PbTe0.55Se0.35S0.1 is known to have a forbidden gap of 0.32 eV.

The forbidden gap of CdSe0.4Te0.6 is 1.4 eV.

The forbidden gap of Cr₂Ge₂Te₆ is about 0.6 eV.

For In2Cu0.9AgTe4, the forbidden gap is 0.89 eV.